The forbidden gap in TmVO4 amounts to about 3.7 eV. It takes around 3.5 eV to lift an electron across the forbidden gap of LaVO4. With a forbidden gap of 3.1 eV, RbVO3 is a wide-gap material. What is the forbidden gap of V2O5? It is 2.24 eV.